Laboratory data

compound	elastic constant C12 (measured) [GPa]
Ni2MnGa (Fm-3m)	143
EuTiO3 (Pm-3m, at 288 K, by resonant ultrasound spectroscopy, on a single crystal)	107.1
Bi12TiO20 (I23, 295 K)	26
BiB3O6 (C2, alpha, monoclinic, 293 K)	74.2
Ru (P63/mmc)	187.2
Cs2AgBiCl6 (Fm-3m, 293 K)	21.2
Mg3Al2(SiO4)3 (Ia-3d)	111.1
Fe3Al (Fm-3m)	131
NaBrO3 (P213, at 298 K, by ultrasonic pulse superposition)	17.1
AlPO4 (P3121)	7.2
Ti0.27V0.73 (Im-3m, 298 K)	111.1
SrTiO3 (Pm-3m, cubic perovskite, 300 K)	102
Zr (P63/mmc)	72.8
NaCl (Fm-3m, at 4.2 K, on a single crystal)	11.2
Ni (Fm-3m, 4 K)	154.8
YAl3(BO3)4 (R32, 295 K)	211.4
NaBr (Fm-3m, 300 K)	10.01
Fe0.2245Ni0.7755 (Fm-3m, 4 K)	151.2
GaP (F-43m)	62
Bi (R-3m, 290 K)	24.52
GaAs (F-43m, 300 K)	53.72
Mo3Sb7 (Im-3m, cubic, 300 K)	83
NiF2 (P42/mnm, 300 K)	110.4
Bi (R-3m)	24.4
Ag (Fm-3m, 300 K)	94
GeO2 (P3121)	22
La2CuO4 (Cmce, orthorhombic)	92.8
TeO2 (P43212, 0 K)	55.1
CdTe (F-43m, 300 K)	37.4
Mo3Sb7 (Im-3m, 300 K)	87
Ca5P3O12F (P63/m, by ultrasound, on a single crystal)	50
ZnS (P63mc)	60